Some typical values of the gap are 4.3 eV for antimony(III) fluoride, 4.7 eV for Ca₂GdSbO₆, 0.09 eV for Sb2Se1.5Te1.5 and 0 eV for PtSbS.